What is the band gap of BaMg₃SiN₄? It is about 4.0 eV. Ba₂ThS₆ ($E_g$ = 2.46 eV) is a semiconductor. The conduction band of BaFMgBi lies approximately 0.9 eV above its valence band. BaFe₄Sb₁₂ has a band gap of 0 eV. It is a metal. Ba₃N is a metal ($E_g$ = 0 eV). The band gap in Ba₂Si₅N₈ amounts to 4.43 eV.